AgPbBiSe3
Band gap: 0.48 eV

Pb3Na
Band gap: 0 eV

Pb3Zr5
Band gap: 0 eV

Li2PbSiS4
Band gap: 2.51 eV

AuPb2
Band gap: 0 eV

Pb2NbO2(SeO3)2Cl
Band gap: 3.67 eV

Pb7Sb8S19
Band gap: 1.4 eV

TaPbS2
Band gap: 0 eV

Pb0.9Cd0.1I2
Band gap: 2.4 eV

Tl4PbTe3
Band gap: 0.19 eV